Another example is lanthanum copper oxytelluride, with a band gap of 2.31 eV. Copper cobaltite (CuCo₂O₄) is a semiconductor with a band gap of 1.38 eV. Cu₃BiS₃ has a 1.2 eV band gap. Ba₂Cd₂Cu₂S₅ has a band gap of about 2.21 eV. BaCu₁₃ is a metal (Eg = 0 eV). La₅Cu₆O₄S₇ has a band gap of 2.0 eV.